Measured properties

- GaH12C4NCl4 (Pbcm, 226 K): unit cell (experimental) a = 6.372 Å, b = 12.833 Å, c = 14.125 Å, 13.12 Å³ per atom
- LaB7IO15 (P21/c, 100 K): unit cell (experimental) 14.47 Å³ per atom
- C18H11 (C2/c, 273 K): unit cell (experimental) 9.75 Å³ per atom
- C6HO6N3Br2 (C2, 296 K): unit cell (experimental) 14.61 Å³ per atom
- ErAl3B4O12 (R32, 296 K): unit cell (experimental) a = 9.283 Å, c = 7.223 Å, 8.99 Å³ per atom
- Ba0.97Eu0.03Al2O4 (P63): unit cell (experimental) a = 10.445 Å, c = 8.788 Å
- Fe3(PO4)2 (P21/c, powder, sarcopside, P1121/a setting, 300 K): unit cell (experimental) a = 10.448 Å, b = 6.03 Å, c = 4.786 Å
- Sm2Ru3Ge5 (P4/mnc, 298 K): unit cell (experimental) a = 10.982 Å, c = 5.777 Å